Laboratory data

| compound | saturation moment per atom [μB], experimental |
|---|---|
| Tb(GeRh)2 (I4/mmm, 1.5 K) | 1.76 |
| Co2NbAl (Fm-3m) | 0.3375 |
| PrRu2Si2 (I4/mmm) | 0.54 |
| Nd5Co19B6 (P6/mmm, 5 K) | 0.7167 |